RbI has a forbidden gap of about 6.1 eV.

Tl4PbI6 possesses a forbidden gap of around 2.35 eV.